Table 2. Band gap of some solids
Material	E_g (eV)
iridium	0
Ca₃Ir₄Ge₁₃	0
Ir₃Y	0
UIrGe	0
Ir₆In₃₂S₂₁	1.48
CeIrIn₅	0